The band gap is 3.36 eV in calcium bismuth titanate (CaBi₄Ti₄O₁₅), against 1.72 eV in silver bismuth tetraiodide.